The band gap is 2.1 eV for GaAs0.4P0.6, 2.31 eV for Mn2As4H32S16N8, 2.83 eV for La3AsS5Br2 and 1.83 eV for magnesium silicon arsenide (MgSiAs2).